Experimental results

## AgBr (Fm-3m, 298 K): Solubility limit of AgI in rock-salt AgBr at 25 degC: the greatest share of Br that iodine replaces in the solid solution
Measured results
value: 31 mol% AgI